composition & method & unit cell \\
\hline
Ba2La2Co(TeO6)2 (R-3, powder, 295 K) & experiment & c = 27.585 Å \\
C2H2ON3 (P21/c, 296 K) & experiment & 10.34 Å³ per atom \\
YO (Fm-3m, powder) & experiment & a = 4.878 Å \\
FeAs2 (Pnnm) & experiment & a = 5.301 Å, b = 5.986 Å, c = 2.882 Å, 15.24 Å³ per atom \\
Cs2Mo5P9O33 (P-1) & experiment & 14.64 Å³ per atom \\
Ba4LaGe3SbSe13 (P21/c) & experiment & 29.43 Å³ per atom \\
GaH5C5NCl3 (P21/c, 123 K) & experiment & 14.96 Å³ per atom \\
K2BeF4 (Pnma) & experiment & a = 7.29 Å, b = 5.63 Å, c = 9.83 Å, 14.41 Å³ per atom \\
CdH3C2SN3Cl2 (P21/c, 297 K) & experiment & 14.77 Å³ per atom \\
C6H4Br5Mo2Se4 (R-3, 298 K) & experiment & a = 17.318 Å, c = 14.857 Å, 20.42 Å³ per atom \\
GeF4 (I-43m) & experiment & a = 5.485 Å, 16.50 Å³ per atom \\
Eu2Cd2As3 (C2/m) & experiment & a = 16.402 Å, b = 4.445 Å, c = 12.311 Å \\
CaFe4As3 (Pnma, 15 K) & experiment & a = 11.852 Å, b = 3.735 Å, c = 11.549 Å, 15.98 Å³ per atom \\
Al2W (P6222) & experiment & a = 4.742 Å, c = 6.606 Å \\
CsAgCl3 (I4/mmm) & experiment & a = 7.222 Å, c = 10.824 Å, 28.23 Å³ per atom \\
SrVHO2 (P4/mmm) & experiment & a = 3.929 Å, c = 3.657 Å \\